Bi₂Te₂S
Band-gap energy: 0.22 eV

BiCuSeO
Band-gap energy: 0.8 eV

uranium dibismuthide (UBi₂)
Band-gap energy: 0 eV

NaBi(WO₄)₂
Band-gap energy: 3.47 eV

BaZnBi₂
Band-gap energy: 0 eV

bismuth trisulfide
Band-gap energy: 1.3 eV